With a band gap of about 3.94 eV, Ga(IO₃)₃ is a wide-gap material.

The band gap of Sn₃O₄ is 2.9 eV.

Another example is SrTa₂O₆ (orthorhombic), with a band gap of about 4.4 eV.

It takes 1.96 eV to lift an electron across the band gap of Pb₂Pd(SeO₃)₂Cl₂.

GdFe₂BiO₆ is a semiconductor. Its band gap is approximately 1.8 eV.

Na₂MoO₄ is a wide-gap material whose band gap is 4.57 eV.